Experimental results

As measured, CaZn2N2 (P-3m1, film, 640 nm, 6e+13 carriers per cm³, Hall, 295 K) is found to have an electron mobility of 4.3 cm²/(V s).
Cu0.05BiTe0.98I1.02 (P3m1, 3.2e+19 carriers per cm³, Hall, 300 K) was studied experimentally, and its electron mobility equals 171.6 cm²/(V s).
As measured, In2.085S3 (Fd-3m, Hall, 295 K) is found to have an electron mobility of 20 cm²/(V s).
GaP (F-43m, Hall, 295 K) was studied experimentally, and its electron mobility equals 165 cm²/(V s).
BaZrS3 (Pnma, film, 2.7e+20 carriers per cm³, Hall, 295 K) was studied experimentally, and its electron mobility equals 13.7 cm²/(V s).
As measured, HgSe (F-43m, 295 K) is found to have an electron mobility of 18500 cm²/(V s).
In0.33Ga0.67N (P63mc, 300 nm, 1.7e+19 carriers per cm³, in the basal plane, 295 K) was studied experimentally, and its electron mobility equals 30 cm²/(V s).
AgBr (Fm-3m, drift, 295 K) was studied experimentally, and its electron mobility equals 70 cm²/(V s).
TiO2 (I41/amd, Hall, 295 K) was studied experimentally, and its electron mobility equals 17 cm²/(V s).
As measured, VFeSb (F-43m, polycrystal, 7.4e+19 carriers per cm³, Hall, 300 K) is found to have an electron mobility of 60 cm²/(V s).